MgO possesses a band gap of approximately 7.8 eV. The band gap in MgB₇ amounts to 1.9 eV. The conduction band of MgYb₂S₄ lies approximately 2.5 eV above its valence band. Take the band gap of Mg₂Si to be 0.78 eV. MgSnN₂ exhibits a band gap of approximately 2.3 eV. LiMgN is a wide-gap material whose band gap is 3.3 eV. Ba1.9Eu0.1MgSi2O7 is characterized by a band gap of 6.89 eV. Going from Mg₂GeSe₄ to MgTi₂O₅, the band gap rises from 2.02 eV to 3.6 eV. Consider MgSiP₂, which has a band gap of around 2.03 eV.